Measured properties

When CaSb2 (P21/m, powder, monoclinic CaSb2 type) is measured, the unit cell is a = 4.741 Å, b = 4.182 Å, c = 9.073 Å.
Researchers measured Cu3Sb0.96Sn0.04Se4 (I-42m, 98.3% dense) and found that its unit cell is a = 5.651 Å, c = 11.248 Å.